LuBO3 (R-3c): In content, In/(Lu+In), above which Lu1-xInxBO3 keeps the calcite structure up to at least 1550 °C instead of turning to the vaterite type (replacing Lu by In stabilises the calcite phase) | experimental | value 20 at% In on the Lu site